ScV6Sn6 has a band gap of 0 eV. It is a metal.

How wide is the band gap in Ca2V2O7? It's 2.67 eV.